Table 6. Band gap of some solids
Material	E_g (eV)
Cu1.95Zn1.1Sn0.96Se4	1.01
Zn0.76Ga0.24N0.24O0.76	2.83
ZnTa2O6	4.36
LiZnAs	1.51
ZnCd2Se3	1.99
ZnO	3.35